| Material | $E_g$ (eV) |
|---|---|
| yttrium manganate | 1.28 |
| yttrium iron garnet | 2.8 |
| AgLu(MoO4)2 | 3.08 |
| BaPd(IO3)4 | 1.97 |
| CsAu(IO3)4 | 2.6 |
| Zn0.5Mg0.5Ga2O4 | 4.75 |